Experimental results

Experiment gives BiSBr (Pnma, give or take 4.2, at 298 K, from decomposition pressures) a standard entropy of 134 J/(mol K).
Experiment gives Ag (Fm-3m, 298.15 K) a standard entropy of 42.6 J/(mol K).
Experiments find that Ce2O3 (P-3m1, 298.15 K) has a standard entropy of 148.1 J/(mol K).
Experiment gives Mg2TiO4 (Fd-3m, 298 K) a standard entropy of 104 J/(mol K).
Experiment gives Ni2SiO4 (Pnma, olivine, 298 K) a standard entropy of 128 J/(mol K).
Experiment gives La (P63/mmc, 298.15 K) a standard entropy of 56.9 J/(mol K).
Experiments find that MoPb2O5 (C2/m, powder, 298.15 K) has a standard entropy of 245 J/(mol K).
Experiments find that CdBr2 (R-3m, 298.15 K) has a standard entropy of 137.2 J/(mol K).
Experiment gives MgSiO3 (R-3, 298.15 K) a standard entropy of 53.7 J/(mol K).
Experiment gives LiH2BrO (Cmcm, 298.15 K) a standard entropy of 112.4 J/(mol K).
Experiment gives Na2SO3 (P-3, 298.15 K) a standard entropy of 145.9 J/(mol K).
Experiments find that RbI (Fm-3m, 298.15 K) has a standard entropy of 118 J/(mol K).